{"formula": "Hf3N4 (I-43d, film, cubic c-Hf3N4, UV-visible transmission)", "source": "measured", "band gap [eV]": 2.5}